Measured properties

[measured] NH4As4O6I (P6/mmm): bulk modulus = 25 GPa
[measured] KSrPO4 (Pnma, powder, orthorhombic): bulk modulus = 60 GPa
[measured] ZnAl2O4 (Fd-3m, powder, normal spinel): bulk modulus = 202 GPa
[measured] MgO (Fm-3m): bulk modulus = 164 GPa
[measured] ZrH2 (I4/mmm, powder, body-centred tetragonal): bulk modulus = 119 GPa
[measured] CaTiF6 (Fm-3m, powder, 295 K): bulk modulus = 29 GPa
[measured] NiC2(SN)2 (C2/m, powder, 295 K): bulk modulus = 15.6 GPa
[measured] HgSe (F-43m, zinc blende): bulk modulus = 51.6 GPa
[measured] Sr2SnO4 (I4/mmm, powder): bulk modulus = 122 GPa
[measured] FeHO2 (Pnma): bulk modulus = 111 GPa
[measured] Al2Mo3C (P4132, powder, 293 K): bulk modulus = 221.5 GPa
[measured] CsAlSiO4 (Pna21, powder, 293 K): bulk modulus = 42 GPa
[measured] ScAlMgO4 (R-3m, powder, rhombohedral YbFe2O4-type layered, 300 K): bulk modulus = 143 GPa
[measured] Al10Fe2U (Cmcm, give or take 8, by x-ray diffraction under pressure): bulk modulus = 132 GPa
[measured] Mg0.73Fe0.27O (Fm-3m, cubic B1 (rocksalt)): bulk modulus = 153 GPa
[measured] AgInTe2 (I-42d, powder): bulk modulus = 34.01 GPa
[measured] Nb2SnC (P63/mmc, powder, 211 MAX phase, hexagonal, 300 K): bulk modulus = 180 GPa
[measured] CrAgSe2 (R3m, roughly, at room temperature, from ultrasonic speeds of sound): bulk modulus = 57.8 GPa
[measured] CO2 (Pa-3): bulk modulus = 8 GPa
[measured] VO2 (P21/c, powder, monoclinic M1, 300 K): bulk modulus = 213 GPa
[measured] NbV (Im-3m): bulk modulus = 153.8 GPa
[measured] CaSnO3 (Pnma, powder): bulk modulus = 166 GPa
[measured] Nb3Sn (Pm-3n, 300 K): bulk modulus = 160 GPa
[measured] Mg0.61Fe0.39O (Fm-3m, 300 K): bulk modulus = 161 GPa
[measured] InP (F-43m): bulk modulus = 71.1 GPa
[measured] Re2P (Pnma, powder): bulk modulus = 304 GPa
[measured] Fe2CoO4 (Fd-3m): bulk modulus = 176.1 GPa
[measured] ZnO (Fm-3m, polycrystal, 300 K): bulk modulus = 177 GPa
[measured] ZrCo (Pm-3m, polycrystal, 296 K): bulk modulus = 140 GPa
[measured] LuPO4 (I41/amd): bulk modulus = 169.3 GPa
[measured] Fe2B (I4/mcm, powder): bulk modulus = 235 GPa
[measured] CsPbI3 (Pnma, powder): bulk modulus = 14 GPa